CsAgCl2 has a 4.17 eV band gap.

For Ca3Fe2Cl2O5, $E_g$ = 2.08 eV.